The gap is 0 eV for ScB2, 1.0 eV for SrB6, 5.96 eV for BN (hexagonal), 0 eV for ThOs3B2, 5.8 eV for Zn4B6O13, 0 eV for LuNiBC, 1.56 eV for B (β-rhombohedral), 6.39 eV for KZn2BO3Cl2, 0 eV for RuB2 and 0 eV for W2B.